Experimental results

[lab-measured] LaZn3As3 (Pnma): unit cell = a = 12.59 Å, b = 4.11 Å, c = 11.6 Å